Laboratory data

By experiment, one obtains for LiIO3 (P63) a unit cell of a = 5.478 Å, c = 5.17 Å, 13.44 Å³ per atom.

By experiment, one obtains for TiH8C4NO10 (P6422, 298 K) a unit cell of a = 8.947 Å, c = 10.898 Å, 10.49 Å³ per atom.

By experiment, one obtains for Zr2Al0.34Sn0.66C (P63/mmc) a unit cell of a = 3.349 Å, c = 14.579 Å.

Measurements on Mg2PN3 (Cmc21, powder) yield a unit cell of c = 4.702 Å.

Measurements on MnPSe3 (R-3, powder) yield a unit cell of c = 20.051 Å.

Measurements on C3H6O (P21/c, powder, 100 K) yield a unit cell of a = 9.473 Å, c = 8.983 Å.

Measurements on LaSbS2Br2 (P21/c) yield a unit cell of 28.48 Å³ per atom.

By experiment, one obtains for NiI2 (R-3m) a unit cell of a = 3.934 Å, c = 19.809 Å.

By experiment, one obtains for KVOF3 (Pnma, 173 K) a unit cell of a = 7.176 Å, b = 7.54 Å, c = 13.106 Å.

Measurements on Al2NiO4 (Fd-3m, powder) yield a unit cell of a = 8.044 Å.

Measurements on KS2NO4F2 (P21/c, 113 K) yield a unit cell of 14.83 Å³ per atom.

By experiment, one obtains for Ag15P4S16Cl3 (I-43d) a unit cell of a = 14.838 Å, 21.49 Å³ per atom.

Measurements on Ta2CdP6O21 (Pnma) yield a unit cell of a = 13.094 Å, b = 15.796 Å, c = 8.365 Å, 14.42 Å³ per atom.

Measurements on Na3PaF8 (I4/mmm) yield a unit cell of a = 5.493 Å, c = 10.97 Å, 13.79 Å³ per atom.

Measurements on Ti2Ga (P63/mmc) yield a unit cell of a = 4.51 Å, c = 5.5 Å, 16.15 Å³ per atom.

Measurements on Mg2Co12P7 (P-6) yield a unit cell of a = 9.012 Å, c = 3.504 Å, 11.74 Å³ per atom.

Measurements on LiCo2Ge (Fm-3m) yield a unit cell of a = 5.673 Å, 11.41 Å³ per atom.

By experiment, one obtains for Ba3LaRu2O9 (P63/mmc, 6-layer polytype, powder, 1.5 K) a unit cell of a = 5.951 Å, c = 15.009 Å.

Measurements on ErAl5Pt3 (Pnma, 293 K) yield a unit cell of a = 20.458 Å, b = 4.044 Å, c = 7.285 Å, 16.74 Å³ per atom.

By experiment, one obtains for C7H11CuI2N2 (C2/m, 296 K) a unit cell of 12.62 Å³ per atom.

By experiment, one obtains for V2Ni3O8 (Cmce, 299 K) a unit cell of a = 5.932 Å, b = 11.385 Å, c = 8.239 Å, 10.70 Å³ per atom.

By experiment, one obtains for TbCoSi2 (Cmcm) a unit cell of a = 4.029 Å, b = 16.286 Å, c = 3.967 Å, 16.27 Å³ per atom.

By experiment, one obtains for C2H3N4S (P21/c, 296 K) a unit cell of 11.70 Å³ per atom.

Measurements on Zr2Se (Pnnm) yield a unit cell of a = 12.64 Å, b = 15.797 Å, c = 3.602 Å, 19.98 Å³ per atom.

Measurements on BiFe0.5Sc0.5O3 (Pnma, antipolar orthorhombic perovskite, 300 K) yield a unit cell of a = 5.695 Å, b = 15.913 Å, c = 11.451 Å.

Measurements on TbGa1.18Si0.82 (I41/amd, 120 K) yield a unit cell of a = 4.09 Å.

By experiment, one obtains for CeMg (Pm-3m) a unit cell of a = 3.898 Å, 29.61 Å³ per atom.

By experiment, one obtains for GeIr (Pnma, powder, 295 K) a unit cell of a = 5.6 Å, b = 3.494 Å, c = 6.287 Å.

Measurements on FeCuO2 (R-3m) yield a unit cell of a = 3.035 Å, c = 17.156 Å.

Measurements on BaTi5O11 (P21/c) yield a unit cell of 11.77 Å³ per atom.

By experiment, one obtains for TlH2C3Se (P-1, 298 K) a unit cell of 15.24 Å³ per atom.

By experiment, one obtains for BaGaSiH (P3m1, powder) a unit cell of a = 4.293 Å, c = 5.186 Å.